Mercury sulfide is characterized by a band gap of 2.0 eV. The band gap of CuSnCrS4 (0.9 eV) is narrower than that of CuPS3 (2.2 eV). Going from K2Hg6S7 to NaLiZnS2, the band gap rises from 1.51 eV to 3.41 eV. The band gap of iridium disulfide is around 0.9 eV. How wide is the band gap in KBa2SnS4Cl? It's 2.3 eV. For Li0.6Ag0.4GaS2, the band gap is 3.4 eV. CsEuAsS3 is known to have a band gap of about 2.0 eV. It takes 1.07 eV to lift an electron across the band gap of BiCuSO.